{"formula": "B2W (P63/mmc, polycrystal): Equilibrium solubility of Ir in WB2 (12-atom WB2-type cell) at 1100 °C, in % of all atoms, reported to 0.1 at.%. None is detected: the Ir goes instead into a separate ReB2-type (W,Ir)B2 phase with 12.7 at.% Ir", "source": "experimental", "value [at.% Ir]": 0}
{"formula": "Ir (Fm-3m, 1411 K): Solubility limit of Cu in fcc Ir, given as the Ir content of the Cu-saturated solid solution at the 1138 °C peritectic: about 97 at.% Ir, so only about 3 at.% Cu dissolves (a sign of unfavourable mixing)", "source": "experimental", "value [at.% Ir]": 97}